Reported measurements

AgSbTe2 (Fm-3m, 97% dense) | measured | Vickers hardness 1.06 GPa